Reported measurements

formula & method & unit cell \\
\hline
SrFe2As2 (Fmmm) & experiment & a = 5.52 Å, b = 5.58 Å, c = 12.3 Å, 18.9 Å³ per atom \\
Sr2Ga2S5 (Pbca) & experiment & a = 11.18 Å, b = 12.52 Å, c = 12.03 Å, 23.4 Å³ per atom \\
NaBeSb (P63/mmc) & experiment & a = 4.14 Å, c = 9.32 Å \\
CuGa0.13In0.87Te2 (I-42d) & experiment & a = 6.15 Å, c = 12.3 Å \\
HfTa4C5 (Fm-3m) & experiment & a = 4.48 Å \\
PrNiO3 (Pnma) & experiment & a = 5.38 Å, b = 7.62 Å, c = 5.42 Å, 11.1 Å³ per atom \\
ErAl2 (Fd-3m, powder) & experiment & a = 7.79 Å \\
Mo0.872Zr0.036B2 (P6/mmm) & experiment & a = 3.05 Å, c = 3.16 Å \\
MnCl2C6N10H6 (C2/c, monoclinic I2/a, I2/a setting, 180 K) & experiment & a = 6.67 Å, b = 21.93 Å, c = 7.72 Å \\
Rb2NaScF6 (Fm-3m, powder) & experiment & a = 8.61 Å \\
C8H9NO (P-1, 153 K) & experiment & 9.3 Å³ per atom \\
Zn5P6H18O30 (P-1) & experiment & 11.5 Å³ per atom \\
W6CCl18 (P-62c) & experiment & a = 8.92 Å, c = 17.5 Å, 24.1 Å³ per atom \\
C15H20S (P-1, 293 K) & experiment & 9.2 Å³ per atom \\
YB4Mo (Pbam) & experiment & a = 6.02 Å, b = 11.65 Å, c = 3.6 Å, 10.5 Å³ per atom \\
Fe2(SeO3)3 (P63/m) & experiment & a = 7.87 Å, c = 7.33 Å \\